Some typical values of the band-gap energy are 0 eV for U₃Si₂, 0.87 eV for Ca₃SiO, 0 eV for LaNiSi, 0 eV for YPd₂Si₂, 1.72 eV for KEuSiS₄ and 6.2 eV for Si₄Al₂O₂N₆.